The valence and conduction bands of Ce₃Cl(SiS₄)₂ are separated by 2.77 eV. $E_g$(CrCl₃) = 3.0 eV. CsSnCl₃ is known to have a band gap of 2.8 eV. How wide is the band gap in CdCl₂? It's around 6.4 eV. $E_g$(CsEuCl₃) = 2.91 eV. KZn₂BO₃Cl₂ is an insulator whose band gap is 6.39 eV.